The conduction band of trimagnesium diantimonide lies 0.82 eV above its valence band. Magnesium fluoride's band gap is about 12.2 eV. Mg3Al2Si3O12 has a 8.7 eV band gap. CeMg3 is a metal, with no band gap. Ca5Mg4(VO4)6 possesses a band gap of 2.59 eV. The band gap in LaMg6Ga6S16 amounts to around 3.0 eV. What is the band gap of CeMg2Cu9? It has none, as it is a metal. Another example is Sr2Mg(BO3)2, with a band gap of approximately 7.21 eV. Magnesium metaniobate has a wider band gap (4.2 eV) than Ca0.98Mg0.02TiO3 (3.44 eV).